For Ir, the band gap is zero.

InAs0.76P0.24 and SmInO₃ have band gaps of 0.61 and 4.12 eV, respectively.

In0.82Ga0.18As is a semiconductor whose band gap is 0.54 eV.

How wide is the band gap in Zn₃GaInS₆? It's 3.26 eV.

InTl has a band gap of 0 eV. It is a metal.

Ga1.2In0.8O3 (Eg = 3.82 eV) is a wide-gap material.

For LiIn₂CuSe₄, Eg = 1.5 eV.

Al0.44In0.56P is known to have a band gap of 2.33 eV.

Take the band gap of In(OH)₃ to be 5.15 eV.